UPd2Sn
Bandgap: 0 eV

Cs2SnCl6
Bandgap: 3.9 eV

TaIrSn
Bandgap: 2.4 eV

La3Sn5
Bandgap: 0 eV

SnI2
Bandgap: 2.4 eV

In3Sn
Bandgap: 0 eV

Ga2GeSnSe6
Bandgap: 1.98 eV

Cu2ZnSn0.5Ge0.5S4
Bandgap: 1.94 eV

SnS
Bandgap: 1.08 eV

SnTe
Bandgap: 0.18 eV